{"formula": "NiPS3 (C2/m, nanostructure, 6 layers): Néel temperature (zigzag antiferromagnetic order) of a 6-layer NiPS3 sheet; slightly below the bulk value of about 155 K", "source": "measured", "value [K]": 149}
{"formula": "La(MnGe)2 (I4/mmm): Curie temperature (onset of net ferromagnetism) of Fe-free LaMn2Ge2, the x = 0 end of the LaMn2-xFexGe2 series, along which it falls continuously with Fe content", "source": "measured", "value [K]": 325}
{"formula": "YFe3 (R-3m, polycrystal): Curie temperature (ferrimagnetic order, Gd antiparallel to Fe) of Y1-xGdxFe3 with all Y replaced by Gd (x = 1, GdFe3), up from 533 K at x = 0", "source": "measured", "value [K]": 721}
{"formula": "CdGeP2 (I-42d): Lower bound on the Cd/Ge order-disorder (chalcopyrite to zinc blende) temperature: no disordering is observed, and the crystal keeps its chalcopyrite cation order until it melts, at about this temperature or somewhat above", "source": "measured", "value [K]": 1049}